Some typical values of the forbidden gap are 3.61 eV for Sr₁₈Ge₉O₅S₃₁, 3.5 eV for Sr₂Co(BO₃)₂, 0 eV for Bi₃Sr, 5.38 eV for Sr₂ScO₃F, 4.6 eV for Sr₂Ta₂O₇, 4.75 eV for Sr₅Ta₄O₁₅, 6.5 eV for SrAl₂O₄, 7.5 eV for SrCl₂, 2.96 eV for Sr₂V₂Se₃O₁₃ and 2.14 eV for SrZnSnSe₄.